What is the gap of Cs₂Sb₂Sn₃S₁₀? It is 2.34 eV.

Cs3Sb1.48Bi0.52Cl9 is known to have a gap of around 2.83 eV.

Cs2Sn0.5Ti0.5Br6 possesses a gap of approximately 1.82 eV.

Caesium chloride possesses a gap of 8.3 eV.